It takes 2.57 eV to lift an electron across the band gap of SrTmCuS₃. Cu₃YS₃ has a band gap of 1.78 eV. Consider C₂₂H₁₈NPCuI, which has a band gap of 2.3 eV. The conduction band of CuNbN₂ lies 1.3 eV above its valence band.